CdHgC4(SN)4
Band gap: 3.27 eV

Hg2GeTe4
Band gap: 0.4 eV

HgSO4
Band gap: 4.13 eV

BaHgSnSe4
Band gap: 1.98 eV

HgEuSnS4
Band gap: 2.14 eV

Hg7InS6Cl5
Band gap: 2.54 eV

K2Hg6S7
Band gap: 1.51 eV

CsHgBr3
Band gap: 3.0 eV

HgEuGeSe4
Band gap: 1.97 eV

Cd0.2995Hg0.7005Te
Band gap: 0.23 eV